Another example is Rb₃Ti₃P₅O₂₀, with a band gap of 3.54 eV. With a band gap of 1.36 eV, RbBiS₂ is a semiconductor.